Gap
- Cu3NaSn2O6: 2.2 eV
- Cs2NaFeCl6: 2.07 eV
- NaAl11O17: 6.0 eV
- Na2IrO3: 0.42 eV
- NaAsSe2: 1.87 eV
- Na3Sb: 1.1 eV
- Na0.75Cu0.25In5S8: 1.85 eV
- NaF: 11.5 eV
- NaSnP: 0.95 eV
- Na4MgGe2Se6: 2.53 eV